Europium has a band gap of 0 eV. It is a metal.

With a band gap of 1.63 eV, EuScCuS3 is a semiconductor.

Li2EuGeS4 is a semiconductor with a band gap of 2.54 eV.

The band gap of KEuPSe4 is approximately 1.88 eV.

The accepted value for the band gap of LiEuPSe4 is 2.0 eV.

Europium(II) telluride exhibits a band gap of approximately 2.0 eV.

EuErCuS3 is a semiconductor with a band gap of about 1.93 eV.

ErPdSb is known to have a band gap of 0.28 eV.

Dierbium trisulfide (Er2S3)'s band gap is 2.58 eV.

Er2Ti2S2O5 is a semiconductor whose band gap is around 1.94 eV.